Laboratory data

formula, source, transverse speed of sound [km/s]
"ZnS (F-43m, 295 K)", measured, 2.776
Ge0.75Sn0.25Te (R3m), measured, 1.6
"LuNiSb (F-43m, polycrystal, 295 K)", measured, 2.585
"BaSnO3 (Pm-3m, at 95% of the theoretical density, at room temperature, by ultrasonic pulse-echo, on a sintered polycrystal)", measured, 3.81
"CuInSe2 (I-42d, diamond-like)", measured, 2.1
"SiO2 (P42/mnm, polycrystal)", measured, 7.174
"Ti2AlN (P63/mmc, polycrystal)", measured, 5.328
ZrN0.935 (Fm-3m), measured, 4.919
"Ag (Fm-3m, polycrystal, 295 K)", measured, 1.61
"Na2Ga6Te10 (R32, at 298 K, by ultrasound, on a polycrystal)", measured, 1.67
Cu2Ga0.01Ge0.99Se3 (Imm2), measured, 2.18
"PbGa6Te10 (P3121, polycrystal)", measured, 1.606